Experimental results

Sn (I41/amd) | experimental | melting point 505 K
GdTe (Fm-3m) | experimental | melting point 2100 K
C6H4N2O4 (P21/c) | experimental | melting point 447 K
C2N2 (Pbca) | experimental | melting point 245 K
Zn (P63/mmc) | experimental | melting point 693 K
AgSbSe2 (Fm-3m) | experimental | melting point 908 K
FeAs (Pnma) | experimental | melting point 1300 K
Mg3(BO3)2 (Pnnm) | experimental | melting point 1640 K
Cd0.77Sr0.23F2 (Fm-3m) | experimental | melting point 1300 K
Sr2TaAlO6 (Fm-3m) | experimental | melting point 2180 K
CdS (P63mc) | experimental | melting point 1750 K
Pr2O3 (Im-3m) | experimental | melting point 2580 K
Tb2O3 (Im-3m) | experimental | melting point 2680 K
HfNi (Pm-3m) | experimental | melting point 1800 K
TlI (Pm-3m) | experimental | melting point 715 K
NaK2Sb (P63/mmc, polycrystal) | experimental | melting point 891 K
CH3N3O2S (P-1) | experimental | melting point 291 K
Na3SbS3 (P213, powder) | experimental | melting point 875 K
C14H20CuF12N2O2 (P2/c) | experimental | melting point 392 K
YNi (Pnma, polycrystal) | experimental | melting point 1340 K
BeCo (Pm-3m) | experimental | melting point 1690 K
Rb3AuP2Se8 (Cc, powder) | experimental | melting point 756 K
CaZn2 (Imma) | experimental | melting point 977 K
RbN3 (Pm-3m) | experimental | melting point 590 K